The band gap of NaZrCuS3 is 1.4 eV. $E_g$(sodium tetrathiophosphate) = 4.05 eV.